According to lab measurements, Zn0.76Ga0.24N0.24O0.76 (P63mc) has a unit cell of a = 3.241 Å, c = 5.214 Å.

In the laboratory, CaBi2C2O8 (Immm) shows a unit cell of a = 3.773 Å, b = 3.774 Å, c = 21.726 Å, 11.90 Å³ per atom.

According to lab measurements, H4C2NO (Pnma, 296 K) has a unit cell of a = 9.778 Å, b = 10.879 Å, c = 5.706 Å, 9.48 Å³ per atom.

In the laboratory, Hf5Ga3 (P63/mcm, powder) shows a unit cell of a = 7.96 Å, c = 5.678 Å.